According to lab measurements, TaFe1.9V0.1 (P63/mmc) has a unit cell of a = 4.837 Å, c = 7.887 Å.
In the laboratory, Mg0.957Pb0.043 (P63/mmc) shows a unit cell of a = 3.214 Å, c = 5.234 Å.
In the laboratory, NaPO3 (Pnma) shows a unit cell of a = 7.708 Å, b = 7.928 Å, c = 13.214 Å, 13.46 Å³ per atom.
In the laboratory, TmInRh (P-62m) shows a unit cell of a = 7.472 Å, c = 3.805 Å, 20.44 Å³ per atom.
According to lab measurements, SiS2 (Ibam) has a unit cell of a = 5.6 Å, b = 9.55 Å, c = 5.53 Å, 24.65 Å³ per atom.
According to lab measurements, Tl2HgGeTe4 (I-42m) has a unit cell of c = 7.068 Å.
According to lab measurements, UV2O6 (P-31m) has a unit cell of a = 4.986 Å, c = 4.755 Å.
According to lab measurements, C5H4BO3N2F3 (Pca21, 173 K) has a unit cell of a = 11.996 Å, b = 6.048 Å, c = 11.156 Å, 11.24 Å³ per atom.
According to lab measurements, KCoP3O9 (P-6c2, 298 K) has a unit cell of a = 6.616 Å, c = 9.788 Å, 13.25 Å³ per atom.
According to lab measurements, Te2P2O9 (Cc, 298 K) has a unit cell of 13.21 Å³ per atom.
According to lab measurements, Na2ZnSi2O6 (C2/c, 293 K) has a unit cell of 12.91 Å³ per atom.
According to lab measurements, Sr(RhGe)2 (I4/mmm, powder) has a unit cell of a = 4.193 Å, c = 10.724 Å.
In the laboratory, PrCd (P4/mmm) shows a unit cell of a = 3.77 Å, c = 3.9 Å, 27.72 Å³ per atom.
According to lab measurements, BrF3 (Cmc21) has a unit cell of a = 5.315 Å, b = 7.305 Å, c = 6.624 Å, 16.07 Å³ per atom.
In the laboratory, Be3Al2Si6O18 (P6/mcc) shows a unit cell of a = 9.208 Å, c = 9.188 Å, 11.63 Å³ per atom.
According to lab measurements, ThB6 (Pm-3m) has a unit cell of a = 4.113 Å, 9.94 Å³ per atom.
In the laboratory, C4H2N2S (P21/c, 163 K) shows a unit cell of 12.11 Å³ per atom.
In the laboratory, Al(BMo)2 (Cmmm) shows a unit cell of a = 3.061 Å, b = 11.42 Å, c = 3.143 Å.
In the laboratory, C18H24N2O4 (P-1, 93 K) shows a unit cell of a = 5.226 Å, b = 6.893 Å, c = 12.162 Å.
In the laboratory, C5H9ONS (P21/c, 213 K) shows a unit cell of 10.31 Å³ per atom.
In the laboratory, Ga4Bi2O9 (Pbam, 293 K) shows a unit cell of a = 7.733 Å, b = 8.173 Å, c = 5.823 Å, 12.27 Å³ per atom.
In the laboratory, ZnAl2Se4 (Fd-3m) shows a unit cell of a = 10.61 Å.
According to lab measurements, Na(CO)2 (P21/c, powder, 295 K) has a unit cell of a = 3.493 Å, b = 6.815 Å, c = 10.352 Å.
According to lab measurements, SiO2 (C2/m, 298 K) has a unit cell of 18.43 Å³ per atom.
According to lab measurements, BaBiO3 (C2/m, ceramic, monoclinic distorted perovskite, 300 K) has a unit cell of a = 6.182 Å, b = 6.136 Å, c = 8.663 Å.
In the laboratory, Hf0.29Ti0.71NiSn (F-43m, half-Heusler) shows a unit cell of a = 5.977 Å.
According to lab measurements, CsSnIBr2 (Pm-3m) has a unit cell of a = 5.93 Å.
According to lab measurements, Ir0.70Re0.30 (P63/mmc) has a unit cell of a = 2.737 Å, c = 4.372 Å.
According to lab measurements, NdGdAl2O6 (Pnma, 295 K) has a unit cell of c = 5.289 Å.
In the laboratory, TaMoN (P4/nmm) shows a unit cell of a = 3.081 Å, c = 7.8 Å, 12.34 Å³ per atom.
In the laboratory, ZnAg2C4S4N4 (C2/c, 178 K) shows a unit cell of 19.50 Å³ per atom.
According to lab measurements, C16H8Cl2N2O2 (P21/c, 100 K) has a unit cell of c = 11.709 Å.